Experimental results

## Cs4PbCl6 (R-3c, trigonal phase I, hexagonal setting, 300 K)
Experimental results
unit cell: a = 13.154 Å, c = 16.599 Å

## BiH6C5NCl4 (Cc, 298 K)
Experimental results
unit cell: 15.42 Å³ per atom

## CaO (Fm-3m)
Experimental results
unit cell: a = 4.811 Å, 13.91 Å³ per atom

## Sr11Cd6Sb12 (C2/m)
Experimental results
unit cell: 32.08 Å³ per atom

## ErCuZnAs2 (P-3m1)
Experimental results
unit cell: a = 4.085 Å, c = 6.661 Å

## Ni0.6Cu0.4Co2S4 (Fd-3m, nanostructure)
Experimental results
unit cell: a = 9.414 Å

## CeSi2Ir2 (I4/mmm)
Experimental results
unit cell: a = 4.088 Å, c = 10.17 Å, 17.00 Å³ per atom

## GdNbO4 (C2/c)
Experimental results
unit cell: b = 11.09 Å